composition, source, unit cell
Ti (P63/mmc), measured, "a = 2.95 Å, c = 4.69 Å, 17.7 Å³ per atom"
"Cs2FeAgCl6 (Fm-3m, powder, 30 K)", measured, a = 10.21 Å